Table 6. Band gap of some solids
Material	$E_g$ (eV)
Zn3GaInS6	3.26
In1.6Ga0.4HgSe4	1.69
ZnIn2Te4	1.4
AuIn5Te8	0.77